{"formula": "LiF (Fm-3m, 295 K): Bridgman parameter g = -dln(thermal conductivity)/dln(volume) under pressure (positive where compression raises the conductivity), up to 1 GPa of hydrostatic pressure at room temperature", "source": "experimental", "value [1]": 7.9}
{"formula": "FePd3 (Pm-3m): Pressure derivative B' of the bulk modulus (positive: stiffens under pressure) from a free Rydberg-Vinet fit to the single crystal's cell volume from 0 to 15 GPa near room temperature, with B0 = 173(9) GPa and V0 = 57.29 A^3; uncertainty 2", "source": "experimental", "value [1]": 6}
{"formula": "Ce (Fm-3m): Fractional volume decrease (magnitude of dV/V) on going from collapsed fcc alpha-Ce to Cmcm alpha'-Ce at the transition point, about 51 kbar", "source": "experimental", "value [1]": 0.011}
{"formula": "GeO2 (P42/mnm, powder): Pressure derivative of the bulk modulus, dB/dP at zero pressure (positive means stiffening under compression), of rutile-type GeO2, from a third-order Birch-Murnaghan fit of volume over 0-19.7 GPa with B0 = 231.83 GPa and V0 = 55.45 A^3", "source": "experimental", "value [1]": 6.46}